Q: What formation enthalpy has been measured for Co2MnSn (Fm-3m, powder, 298 K)?
A: -62.41 kJ/mol.

Q: What formation enthalpy has been measured for KClO3 (P21/m, at 298 K, from a table of recommended values)?
A: -398 kJ/mol.

Q: What formation enthalpy has been measured for ZrSiO4 (I41/amd, 298 K)?
A: -2024 kJ/mol.

Task: give the experimental result for SmClO (P4/nmm, powder).
Answer: formation enthalpy -994.9 kJ/mol